Energy gap
- RbCuZrSe3: 0.95 eV
- KCu3S2: 1.46 eV
- LaCuSb2: 0 eV
- Hf3Co(CuS4)2: 0.22 eV
- YbInCu4: 0 eV
- CuBi2O4: 1.75 eV
- CuPb13Sb7S24: 1.44 eV
- copper tantalum nitride: 1.5 eV
- EuErCuSe3: 1.79 eV
- InCuSnS4: 1.52 eV